Measured properties

| composition | value [GPa], experimental |
|---|---|
| TlInTe2 (I4/mcm, powder): Pressure at which the band gap closes on compression (semiconductor to semimetal transition within the I4/mcm phase), from electrical resistance | 4 |
| ZnO (P63mc, powder, wurtzite (B4) to rock salt (B1)): B4 to B1, earlier tabulated experimental value | 9.5 |
| Sb (R-3m, powder, 300 K): Pressure at which antimony (R-3m at ambient pressure) becomes body-centred cubic (Im-3m, Sb-III) on static compression at 300 K; the bcc phase forms from the intermediate host-guest phase Sb-II, not directly from R-3m | 28.8 |
| MnGe (P213, powder, cubic B20, 300 K): low-spin to zero-spin (collapse of local Mn moment), paramagnetic state | 22.7 |
| V3O5 (P2/c, monoclinic Magneli phase): structural transition, discontinuity of lattice constants | 6.3 |
| MoO3 (Pnma, powder): Pressure above which Pnma alpha-MoO3 is seen to transform to the P21/m phase MoO3-II on compression at room temperature; the two phases coexist from about 10 to 15 GPa, and the alpha phase returns on release | 9.9 |
| SiO2 (P3121): Pressure at which the alpha-quartz phase transforms on compression with 19% of Si replaced by Ge; it falls as Ge is added (about 20 GPa is quoted for pure quartz) | 10 |
| Ti3Al (P63/mmc): Slope of the stress along [0001] against strain along [0001], tension positive, with the basal plane held fixed rather than free to contract (elastic constant C33) | 225.1 |
| TiSe2 (P-3m1, 1T, CDW to undistorted trigonal): critical pressure for suppression of charge-density-wave order | 5.1 |
| NbN (Fm-3m, powder): Resistance of the cell volume to hydrostatic pressure: zero-pressure bulk modulus B0 = -V dP/dV from the measured equation of state of rock-salt NbN (positive means the volume shrinks as pressure rises) | 348 |
| LaRu2P2 (I4/mmm, ThCr2Si2-type tetragonal to collapsed tetragonal, 160 K): tetragonal to collapsed tetragonal transition at 160 K | 3.9 |
| FeSe (P4/nmm, tetragonal to hexagonal, 300 K): tetragonal to hexagonal transition | 8 |
| Fe3P (I-4, polycrystal): Pressure at which the Fe moment drops (high-spin to low-spin transition, seen in the Fe K-beta' satellite intensity) in Fe3P with half of its P replaced by S; S raises it from about 18.3 GPa in pure Fe3P measured in the same work | 23 |
| BaLiF3 (Pm-3m): Pressure up to which BaLiF3 was seen to keep its cubic inverse-perovskite structure with no phase transition (the approximate limit of the experiment, so a lower bound on any transition pressure) | 50 |
| Mg (P63/mmc, powder, 300 K): Pressure at which hcp Mg begins to transform to bcc on compression at room temperature (first bcc diffraction peaks; 50 GPa in a second cell) | 46 |
| SiO2 (P3221): Elastic constant C13 of SiO2 in the alpha-cristobalite (P41212) structure instead of quartz (P3221), at room temperature; the value itself, which is negative, not a difference | -4.4 |
| MnB2 (P6/mmm): Approximate pressure at which the electrical resistance of compressed MnB2 shows a transition with no change of crystal structure (the authors attribute it to delocalisation of the Mn 3d electrons) | 19.3 |
| Zr (P63/mmc, 298 K): Approximate pressure at which hcp (alpha) Zr transforms to the omega phase on room-temperature compression, with a 1.4% drop in volume | 5.5 |
| Sr(FeAs)2 (I4/mmm, powder, 295 K): Hydrostatic pressure (±1 GPa) at which SrFe2As2 changes isostructurally from the tetragonal to the collapsed tetragonal phase at room temperature, with c dropping sharply | 10 |
| LaS (Fm-3m, powder, NaCl type (B1) to CsCl type (B2)): B1 to B2 transition, lower end of the 27-28 GPa range | 27 |
| Fe1.05Te (P4/nmm, tetragonal to collapsed tetragonal, 300 K): T to cT lattice collapse | 4 |
| SiC (F-43m, powder): Bulk modulus of the high-pressure rocksalt (B1) phase of SiC formed from zinc blende, extrapolated to zero pressure along the isentrope reduced from ramp compression to 1.5 TPa (third-order Birch-Murnaghan fit, K0' = 3.83, V0 fixed at 66.3 A^3 per cell; uncertainty 20 GPa) | 286 |
| YSe (Fm-3m, powder): Highest pressure reached in room-temperature X-ray diffraction, up to which YSe keeps the rock-salt (B1) structure with no transition seen (a lower bound on any transition pressure, not a transition) | 23 |
| ScFe2 (P63/mmc, polycrystal, 300 K): Approximate applied pressure above which C14 ScFe2 at 300 K changes from ferromagnetic to antiferromagnetic order (6h Fe moments parallel within a plane and opposite between planes, 2a Fe non-magnetic; order inferred from Mössbauer spectra by analogy with TiFe2) | 30 |